Going from CoP₃ to Cd₂P₂Se₆, the band gap rises from 0.43 eV to 2.28 eV. The valence and conduction bands of AlPO₄ are separated by about 8.1 eV. The band gap of W₃P is 0 eV, as it is metallic. SrTi(PO₄)₂ has a band gap of about 3.6 eV. $E_g$(Al0.25Ga0.25In0.5P) = 2.25 eV. YRu₄P₁₂ is metallic, so its band gap is 0 eV. Consider KH₂PO₄, which has a band gap of 7.0 eV. EuCo₂P₂ is a metal, with no band gap. Te₂P₂O₉ exhibits a band gap of around 4.3 eV.